CsAl0.33W1.67O6 has a band gap of approximately 3.5 eV. Dialuminum trisulfide is known to have a band gap of 4.1 eV. Al0.2Ga1.8O3 exhibits a band gap of about 4.79 eV. MoAl₃ is metallic, so its band gap is 0 eV.